IrAsSb and Na2KSb have band gaps of 0.4 and 1.0 eV, respectively.

With a band gap of 1.28 eV, SbTeI is a semiconductor.

How wide is the band gap in TlSbSe2? It's around 0.82 eV.

Al0.8Ga0.2Sb possesses a band gap of approximately 1.49 eV.

With a band gap of around 4.2 eV, Ba2ScSbO6 is a wide-gap material.